Another example is CuAl0.75Ga0.25O2, with a band gap of 3.17 eV.

Li5GaSe4 is a wide-gap material whose band gap is 3.2 eV.

Cs2Ga2S5 possesses a band gap of 2.91 eV.

The band gap in Cu2Ga4Te7 amounts to around 1.04 eV.

For Ga2Mo2C, the band gap is zero.

Ga0.997B0.003Se is known to have a band gap of about 1.96 eV.

Ga2Sn2S5 has a 2.14 eV band gap.

AuGa2 is metallic, so its band gap is 0 eV.

The conduction band of Zn0.24Ga0.76N0.76O0.24 lies 2.78 eV above its valence band.

Dy4GaSbS9's band gap is approximately 2.58 eV.